What is the band gap of Cu2MgSn3S8? It is 1.65 eV.

The valence and conduction bands of GeSnS3 are separated by 2.23 eV.

The band gap in KSbS2 amounts to 1.67 eV.

Eg(BaPrCuS3) = 2.1 eV.

Consider Ca2SnS4, which has a band gap of about 2.32 eV.

Tl4Sn5S12 is characterized by a band gap of 1.51 eV.

What is the band gap of CrSbS3? It is 0.9 eV.

Tm2S3 is known to have a band gap of about 2.43 eV.

Ba8Sn4S15 has a band gap of around 2.31 eV.

The valence and conduction bands of Cs2HgGe3S8 are separated by approximately 3.27 eV.